| Compound | Band gap (eV) |
|---|---|
| PrAu₂Si₂ | 0 |
| Ge0.8Si0.2 | 0.86 |
| Tl₄SiS₄ | 2.2 |
| IrSiZr | 0 |